Another example is HfS₂, with a bandgap of around 1.96 eV.

The conduction band of Cu₂MnGeS₄ lies 2.21 eV above its valence band.

The bandgap is 2.1 eV in GdScS₃, against 0.32 eV in PbTe0.55Se0.35S0.1.